The band gap is 5.01 eV for Be0.6Zn0.4O, 10.6 eV for BeO, 0 eV for Ta₃Be₂, 8.5 eV for Be₂SiO₄, 0 eV for NbBe₂ and 0 eV for RhBe₂.